Band gap
- UCu5: 0 eV
- YbInCu4: 0 eV
- CuRh2Se4: 0 eV
- SrCuO2: 1.42 eV